The valence and conduction bands of LiAsSe2 are separated by approximately 1.06 eV. Li3InP2 and Li0.062Ni0.938O have energy gaps of 1.99 and 3.89 eV, respectively. LiBi4Nb3O14 possesses an energy gap of approximately 3.0 eV. The energy gap of LaOMnAs is 1.07 eV. La2MoO6 is characterized by an energy gap of approximately 3.65 eV.